Table 9. Energy gap of some solids
Material	Eg (eV)
samarium oxide chloride (SmOCl)	4.74
caesium chloride (CsCl)	8.3
C16H24Br2Cl2CuN2	2.09
Hg3Te2UCl6	2.6
strontium chloride (SrCl2)	7.5
cesium sodium iron chloride	2.07